## Ti (P63/mmc, polycrystal, along c, 300 K): Linear thermal expansion coefficient along c of Ti after the change from hcp to the omega phase (P6/mmm), at 300 K and ambient pressure (hcp Ti from the same stock: 6.51e-6 1/K along c)
Measured results
value: 8.25 1e-6 1/K